## In (I4/mmm, powder, 78 K): Basal edge a of the face-centred tetragonal cell (√2 times the I4/mmm a) of indium with 7 at.% Hg at 78 K; it grows with Hg content while c/a falls (1.03402 here)
Measured results
value: 4.6117 Å

## Cs2WCl6 (Fm-3m): Site-averaged W–Cl bond length in oxygen-substituted Cs2WCl6, at composition Cs2WO1.3Cl4.7 (about 22% of Cl replaced by O)
Measured results
value: 2.369 Å